For CuBiSeCl₂, the band gap is 1.33 eV.

For Cu₂CdSiS₄, Eg = 2.45 eV.

NaHfCuS₃ is a semiconductor with a band gap of around 1.5 eV.

With a band gap of 3.0 eV, BaCuSeF is a semiconductor.

UAuCu₄ is a metallic conductor, and has no band gap.

For copper(I) azide (CuN₃), Eg = 4.17 eV.

The accepted value for the band gap of copper iron sulfide is around 0.53 eV.

Na₃CuSnSe₄ possesses a band gap of approximately 2.07 eV.

Ba₂ThCu₂S₅ and lanthanum copper oxytelluride have band gaps of 1.86 and 2.31 eV, respectively.